Band gap
- nickel cobalt sulfide (NiCo2S4): 0 eV
- RbBiS2: 1.36 eV
- CuSSe: 0 eV
- LaSO: 2.56 eV
- K2BaSnS4: 3.09 eV
- Li2PbGeS4: 2.41 eV
- zinc(II) sulfide: 3.67 eV
- HfS1.2Se0.8: 1.66 eV
- Ce6Si4S17: 2.56 eV
- RuS1.96: 1.38 eV